| Material | Band gap (eV) |
|---|---|
| aluminium trifluoride (AlF3) | 11.0 |
| Li3AlP2 | 2.75 |
| AlNb2 | 0 |
| aluminium selenide (Al2Se3) | 3.1 |
| Mn2Al3 | 0 |
| cerium trialuminide (CeAl3) | 0 |